It takes about 1.68 eV to lift an electron across the band gap of yttrium nickel manganite (Y2NiMnO6).

Yttrium aluminum garnet (Y3Al5O12) has a band gap of 6.5 eV.

Take the band gap of Y3GaS6 to be approximately 2.88 eV.

The band gap of Re2Y is 0 eV, as it is metallic.

The band gap of Ir2Y3 is 0 eV, as it is metallic.

YZn has a band gap of 0 eV. It is a metal.

The valence and conduction bands of Ba3Y4O9 are separated by approximately 5.59 eV.

Take the band gap of CsHgYSe3 to be 2.54 eV.

The valence and conduction bands of Ba2YInTe5 are separated by about 1.36 eV.

The accepted value for the band gap of yttrium orthophosphate (YPO4) is 8.1 eV.